It takes 2.8 eV to lift an electron across the band gap of silver niobate (AgNbO3). Rb7NbAs4 is a semiconductor. Its band gap is 1.8 eV.